Table 1. Band-gap energy of some solids
Material	$E_g$ (eV)
Li0.062Ni0.938O	3.89
U₃Bi₄Ni₃	0.1